Measured properties

Zn0.97Ca0.03O (P63mc, doped, hexagonal wurtzite, 300 K) was studied experimentally, and its unit cell equals c = 5.207 Å.
NiFe2O4 (Fd-3m, powder, cubic inverse spinel) was studied experimentally, and its unit cell equals a = 8.34 Å.
As measured, C11H6ClO3P (P-1, 143 K) is found to have a unit cell of 11.48 Å³ per atom.
As measured, Ca3Ti2O7 (Cmc21, powder, 295 K) is found to have a unit cell of c = 5.416 Å.